Some typical values of the band-gap energy are 0 eV for Mo5Ge3, 4.2 eV for CsLiMoO4, 0 eV for Mo6Te8 and 2.9 eV for InSbMoO6.